Some typical values of the band gap are 4.31 eV for Sr2ZnGe2O7, 2.3 eV for ZnSe0.5Te0.5, 2.41 eV for CsZnYSe3, 1.15 eV for ZnGeAs2, 1.9 eV for Zn2Mo3O8, 3.1 eV for ZnS0.7O0.3, 1.7 eV for ZnSiAs2, 4.14 eV for Sr2ZnTeO6, 3.92 eV for Mg0.27Zn0.73O and 0 eV for Sr(ZnGe)2.